For rubidium tetrachloroaurate(III) (RbAuCl₄), the band gap is around 2.37 eV. How wide is the band gap in rubidium fluoride (RbF)? It's about 10.3 eV. Another example is RbPbCO₃F, with a band gap of 4.1 eV. Consider Rb2SnBr5.5I0.5, which has a band gap of 2.29 eV.